Band gap
- cesium europium bromide: 2.9 eV
- Cs₂CdGe₃S₈: 3.38 eV
- Cs₂NaVCl₆: 2.64 eV
- CsHgSbSe₃: 1.65 eV
- cesium hexachloroplatinate (Cs₂PtCl₆): 2.16 eV
- CsMg0.25W1.75O6: 3.5 eV